Experimental results

composition	Debye temperature (measured) [K]
In2Bi (P63/mmc, calorimetric)	92